For thallium monosulfide, Eg = 0.9 eV.

The band gap in GeS0.39Se0.61 amounts to around 1.33 eV.

The band gap of P₂Pd₃S₈ is about 2.12 eV.

It takes approximately 3.27 eV to lift an electron across the band gap of Ba₃Sc₂Cu₂S₂O₅.

For LaFS0.25Se0.75, Eg = 2.28 eV.

Pb₉As₄S₁₅ is a semiconductor with a band gap of 1.6 eV.